The energy gap in PbSb2S4 amounts to around 1.13 eV.

As2S3 is a semiconductor. Its energy gap is approximately 2.5 eV.

The accepted value for the energy gap of RbCuTeS3 is about 1.95 eV.

SnS1.25Se0.75 exhibits an energy gap of 1.71 eV.

With an energy gap of approximately 1.65 eV, EuS is a semiconductor.

NiS2 exhibits an energy gap of about 0.27 eV.

YbS has a wider energy gap (1.0 eV) than Ta2NiS5 (0.27 eV).

The accepted value for the energy gap of Na8Eu2(Ge2S6)2 is 2.15 eV.

The energy gap in LaOBiS2 amounts to approximately 1.0 eV.